What is the band gap of Co(SbO3)2? It is 1.82 eV.

InSbMoO6 possesses a band gap of about 2.9 eV.

Sodium antimony disulfide (NaSbS2) possesses a band gap of 1.73 eV.

The band gap is 1.0 eV in LaSbSe2O, against 0.69 eV in cobalt sulfoantimonide.

Sr3AlSb3 possesses a band gap of 0.7 eV.